Forbidden gap
- CsVO3: 3.1 eV
- TaAgSe2O7: 3.55 eV
- CsNdTa2O7: 4.4 eV
- RbLaTa2O7: 3.88 eV
- CaMnGe2O6: 3.44 eV
- NbO2: 0.88 eV
- BaTaO2N: 1.8 eV
- Bi2GaNbO7: 2.75 eV
- Bi4B2O9: 3.02 eV
- KV3O8: 1.91 eV